Reported measurements

compound, source, unit cell
"DyClO (P4/nmm, powder, 295 K)", lab-measured, "a = 3.91 Å, c = 6.623 Å"
KNa2LiTi2Fe2Si8O24 (Cc), lab-measured, 11.68 Å³ per atom
Nb2Bi2PbO9 (I4/mmm), lab-measured, "a = 3.887 Å, c = 25.53 Å, 13.78 Å³ per atom"
"CuC6O4N6H14Cl2 (P21/c, 293 K)", lab-measured, 9.93 Å³ per atom
"KFeH8C6N3O10 (P2/c, 110 K)", lab-measured, 10.66 Å³ per atom
"Yb(FeSb3)4 (Im-3, powder, 3 K)", lab-measured, a = 9.13 Å
Ti2Cu9B6O22 (P-1), lab-measured, 10.87 Å³ per atom
"MnH9C3O4Cl2 (P21/c, 109 K)", lab-measured, 10.42 Å³ per atom
TlBiTe2 (R-3m), lab-measured, a = 4.527 Å
"DyMnO3 (P63cm, hexagonal)", lab-measured, "a = 6.189 Å, c = 11.461 Å"
"SiO2 (C2/m, 298 K)", lab-measured, 18.43 Å³ per atom
NdScGe (I4/mmm), lab-measured, "a = 4.312 Å, c = 15.813 Å"
"EuCdGeSe4 (Ama2, 293 K)", lab-measured, "a = 10.752 Å, b = 10.627 Å, c = 6.674 Å"
"SnS (Pnma, powder, orthorhombic layered, Pnma setting)", lab-measured, "a = 11.205 Å, b = 3.988 Å, c = 4.324 Å"
"Sr(ZnGe)2 (I4/mmm, powder)", lab-measured, "a = 4.391 Å, c = 10.632 Å"
"C12H6Cl2N2OS4 (P-1, 293 K)", lab-measured, 13.26 Å³ per atom